Researchers measured MnH7C3NO6 (P63, 110 K) and found that its unit cell is a = 12.668 Å, c = 8.537 Å, 10.99 Å³ per atom. Researchers measured GeSb2Te4 (R-3m, 21-layer polytype, powder) and found that its unit cell is a = 4.252 Å, c = 41.13 Å. When CaBHO3 (P21/c) is measured, the unit cell is b = 9.523 Å. Researchers measured CeAl7Au3 (R-3c) and found that its unit cell is a = 8.105 Å, c = 21.1 Å, 18.19 Å³ per atom. When FeO (Fm-3m, 298 K) is measured, the unit cell is a = 4.326 Å, 10.12 Å³ per atom. When LaNi0.9Ti0.1O3 (R-3c) is measured, the unit cell is a = 5.468 Å, c = 13.215 Å. When WO3 (P-1) is measured, the unit cell is a = 7.309 Å, b = 7.522 Å, c = 7.678 Å. Researchers measured AlH6P3O12 (P2/c, powder, monoclinic layered) and found that its unit cell is a = 7.938 Å, b = 4.919 Å, c = 11.629 Å. Researchers measured NdSi2Ru2 (I4/mmm) and found that its unit cell is a = 4.169 Å, c = 9.7 Å, 16.86 Å³ per atom. Researchers measured Mo0.4Ru0.6 (P63/mmc) and found that its unit cell is a = 2.748 Å, c = 4.41 Å. When EuPAu (P63/mmc) is measured, the unit cell is a = 4.313 Å, c = 8.258 Å, 22.17 Å³ per atom. When MnSb6Pb4S14 (P21/c) is measured, the unit cell is 24.42 Å³ per atom. Researchers measured BH6CN (P21/c, 100 K) and found that its unit cell is 7.55 Å³ per atom. Researchers measured Cs2LiVO4 (Cmc21) and found that its unit cell is a = 6.105 Å, b = 12.226 Å, c = 8.155 Å, 19.02 Å³ per atom. When KSi18C14O40 (P-6m2, 273 K) is measured, the unit cell is a = 13.256 Å, c = 7.536 Å, 15.71 Å³ per atom. Researchers measured FeTeO3F (P21/c, 293 K) and found that its unit cell is 13.11 Å³ per atom. When Li2Mn3FeO8 (Fd-3m, 295 K) is measured, the unit cell is a = 8.248 Å. When TaS3 (P21/m, 293 K) is measured, the unit cell is 18.55 Å³ per atom. Researchers measured C5H4N2O (P21/c, 224 K) and found that its unit cell is 10.57 Å³ per atom. Researchers measured Sc2W3O12 (Pbcn, 11 K) and found that its unit cell is a = 13.318 Å, b = 9.591 Å, c = 9.683 Å, 18.19 Å³ per atom. When Ca3Fe2Si3O12 (Ia-3d, 100 K) is measured, the unit cell is a = 12.051 Å, 10.94 Å³ per atom. Researchers measured Mo4.193Cr0.807SiB2 (I4/mcm) and found that its unit cell is a = 5.939 Å, c = 11.016 Å. Researchers measured UO3 (P212121) and found that its unit cell is c = 7.511 Å. Researchers measured MgO (Fm-3m, rocksalt) and found that its unit cell is a = 4.214 Å. Researchers measured ZrO2 (P21/c, powder) and found that its unit cell is a = 5.147 Å, b = 5.205 Å, c = 5.319 Å. Researchers measured C7H9NO4S (P-1, 295 K) and found that its unit cell is 9.14 Å³ per atom. When CoRuFeSi (Fm-3m) is measured, the unit cell is a = 5.78 Å. Researchers measured C9H11NO3 (C2, 120 K) and found that its unit cell is 9.40 Å³ per atom. Researchers measured SrCu2SiS4 (P3121, 296 K) and found that its unit cell is a = 6.071 Å. Researchers measured SbP2AuF12 (P21/c) and found that its unit cell is 18.64 Å³ per atom. When La1.94Sr0.06CuO4 (Cmce) is measured, the unit cell is b = 13.193 Å. Researchers measured Cu3Sn (Cmcm, 293 K) and found that its unit cell is a = 5.518 Å, b = 38.234 Å, c = 4.333 Å, 14.28 Å³ per atom.